Values from experiment

Cu3AsSe4 (I-42m, polycrystal): Temperature above which the tetragonal, cation-ordered form of Cu3AsSe4 turns into its cubic high-temperature form (taken as the disordering of Cu and As on their shared sites; the source calls it only a polymorphic transformation) by measurement -> value 715 K
SrRuO3 (Pnma): ferromagnetic Curie temperature of bulk orthorhombic (Pnma) SrRuO3 by measurement -> value 160 K
Mn(SbSe2)2 (C2/m): Néel temperature below which slow-cooled MnSb2Se4 (26% Mn/Sb antisite disorder) has long-range antiferromagnetic order by measurement -> value 22.5 K
BaTiO3 (Amm2, powder): Temperature of the ferroelectric orthorhombic (Amm2) to ferroelectric tetragonal transition of BaTiO3 with 32% of Ba replaced by Sr; it falls as Sr is added by measurement -> value 229 K